Going from LiAg3(RuO3)2 to Ag3AuTe2, the band gap rises from 0.1 eV to 0.58 eV.

Consider AgHgPS4, which has a band gap of 2.63 eV.

AgF has a 2.8 eV band gap.